Band gap
- C2CoTh: 0 eV
- BaCo2As2: 0 eV
- Co2Ge3Te3: 0.77 eV
- CoBi3: 0 eV